PbTe0.6Se0.35S0.05
Energy gap: 0.31 eV

PbIn6Te10
Energy gap: 1.08 eV